Experimental results

formula	mean surface energy (experimental) [J/m²]
Pt (Fm-3m, by extrapolating the liquid's surface tension to 0 K)	2.5